YbNi2 is a metallic conductor, and has no band gap. EuNiGe3 is a metal (E_g = 0 eV). Ba2NiWO6 has a wider band gap (3.2 eV) than Rb1.56Ni0.78Ti7.22O16 (2.45 eV). The accepted value for the band gap of NiBr2 is about 3.5 eV. NiAl has no band gap: it is a metal. K(NiS)2 is a metallic conductor, and has no band gap. KNiF3 exhibits a band gap of around 6.2 eV. The band gap of Ne is about 21.58 eV. The band gap of RbNdTa2O7 is approximately 4.54 eV.